Pr5Si3 is metallic, so its forbidden gap is 0 eV. PrRh2Si2 has no forbidden gap: it is a metal. Pr is a metal (E_g = 0 eV). Pr2Ru2O7 (E_g = 0.25 eV) is a narrow-gap material.